CsHgYSe₃ is known to have a band gap of around 2.54 eV. Ir₂Y is a metal (E_g = 0 eV). For Xe, the band gap is around 9.3 eV. Consider Cu₂WS₄, which has a band gap of around 2.1 eV.